Laboratory data

As measured, Co1.96Mn1.03Sn1.01 (Fm-3m, 4.2 K) is found to have a saturation moment per atom of 1.225 μB.

EuCuSb (P63/mmc, hexagonal ABC-type layered, 2 K) was studied experimentally, and its saturation moment per atom equals 2.067 μB.

As measured, Co2MnGe (Fm-3m, L21 Heusler, 5 K) is found to have a saturation moment per atom of 1.246 μB.

CoS2 (Pa-3, cubic pyrite) was studied experimentally, and its saturation moment per atom equals 0.3 μB.

As measured, YCo3CuB (P6/mmm, 4.2 K) is found to have a saturation moment per atom of 0.16 μB.

As measured, HoNi2B2C (I4/mmm, 2 K) is found to have a saturation moment per atom of 1.667 μB.

NdSb (Fm-3m, 1.8 K) was studied experimentally, and its saturation moment per atom equals 1.405 μB.

As measured, GdTiGe (I4/mmm, polycrystal, 10 K) is found to have a saturation moment per atom of 2.333 μB.